The band gap of calcium ruthenium trioxide (CaRuO₃) is 0 eV, as it is metallic.

With a band gap of about 3.6 eV, tin(IV) oxide (SnO₂) is a wide-gap material.

CsZr0.5W1.5O6 has a 3.5 eV band gap.

What is the band gap of sodium nitrite? It is 3.14 eV.

Consider lithium ditungstate, which has a band gap of 4.03 eV.

Take the band gap of Lu0.5Ho0.5VO4 to be approximately 3.68 eV.

Cerium(IV) oxide is a wide-gap material with a band gap of 3.2 eV.

The band gap of bismuth pyrotitanate (Bi₂Ti₂O₇) is 3.0 eV.

NaBiMo1.5W0.5O8 has a 3.13 eV band gap.

For Mg₃Al₂Si₃O₁₂, Eg = 8.7 eV.